Experiments find that CrPO4 (Cmcm, powder, for Cr, 5 K) has an ordered moment of 2.55 μB.

Experiment gives GdAgSn (P63mc, polycrystal, for Gd, 4 K) an ordered moment of 7.2 μB.

Experiments find that EuCuAs (P63/mmc, at 1.5 K, by neutron diffraction, on a powder, for Eu) has an ordered moment of 6.95 μB.

Experiment gives TbMn6Sn6 (P6/mmm, HfFe6Ge6-type hexagonal, for Tb, 4.5 K) an ordered moment of 9 μB.

Experiments find that TbCu2Si2 (I4/mmm, powder, for Tb, 4.2 K) has an ordered moment of 8.5 μB.

Experiments find that YbRu2Ge2 (I4/mmm, give or take 0.3, the maximum of a sine-wave modulation, at 1.9 K, by neutron diffraction, on a polycrystal, for Yb) has an ordered moment of 2.9 μB.

Experiment gives CuCl2 (C2/m, powder, monoclinic layered, for Cu, 2 K) an ordered moment of 0.5 μB.

Experiments find that UNi2Si2 (I4/mmm, ThCr2Si2-type tetragonal, for U) has an ordered moment of 2.7 μB.

Experiment gives GdNi (Cmcm, orthorhombic CrB type, for Ni, 25 K) an ordered moment of 0.11 μB.

Experiment gives ScMn6Ge6 (P6/mmm, powder, for Mn, 300 K) an ordered moment of 1.94 μB.

Experiment gives SrLaMnO4 (I4/mmm, for Mn) an ordered moment of 3.06 μB.

Experiment gives LiCu2O2 (Pnma, orthorhombic, for Cu) an ordered moment of 0.85 μB.